Band gap
- BiOBr0.375I0.625: 1.76 eV
- Bi2Pd: 0 eV
- magnesium bromide: 8.2 eV
- lead(II) bromide (PbBr2): 4.23 eV